The conduction band of MgSe lies approximately 4.05 eV above its valence band. Mg2Ge has a bandgap of approximately 0.54 eV. Zn0.95Mg0.05O is characterized by a bandgap of 3.26 eV. The bandgap of NbMg2 is 0 eV, as it is metallic. LaMg2 is a metal ($E_g$ = 0 eV). The accepted value for the bandgap of CaMg1.42Zn0.58N2 is 2.8 eV. CeMg2 is a metallic conductor, and has no bandgap. Another example is CsMgI3, with a bandgap of 4.8 eV. The bandgap in Mg2YVO6 amounts to 2.9 eV. For Mg3P2, the bandgap is 1.6 eV.